The band gap is 1.2 eV for InCuSeS, 0 eV for PuPt2In7, 3.57 eV for lithium indium sulfide (LiInS2), 1.82 eV for zinc indium selenide (ZnIn2Se4), 0 eV for Ce3PtIn11 and 0.95 eV for copper indium ditelluride (CuInTe2).